Hg is a metal (E_g = 0 eV).

The bandgap of Hg2Nb2O7 (1.8 eV) is narrower than that of Hg3Te2Br2 (2.7 eV).

HfNi2Al is a metallic conductor, and has no bandgap.

K4Hf3Se14 possesses a bandgap of around 2.02 eV.

NdHfO2N (E_g = 3.4 eV) is a wide-gap material.

KHfCuS3 is a semiconductor. Its bandgap is 1.7 eV.

HfS0.4Se1.6 possesses a bandgap of 1.35 eV.

Ba2Hf0.96Zr1.04S6 possesses a bandgap of 1.92 eV.

HfS1.6Se0.4 is a semiconductor. Its bandgap is 1.73 eV.